Table 3. Band gap of some solids
Material	$E_g$ (eV)
CdFe₂O₄	2.3
BaZr0.92Fe0.08O3	3.2